Table 4. Band gap of some solids
Material	Eg (eV)
AgSb0.3Bi2.7S5	0.6
CdSnSBr2	2.72